What is the band gap of Fe? It has none, as it is a metal.

Another example is FeC2(SN)2, with a band gap of approximately 3.2 eV.